Ge₈Sb₂Te₁₁ is a semiconductor with a bandgap of 0.58 eV. With a bandgap of around 2.7 eV, SrGeO₃ (Pm-3m) is a semiconductor. YbAgGe is a metal, with no bandgap. PtGe₂ has a bandgap of 0 eV. It is a metal.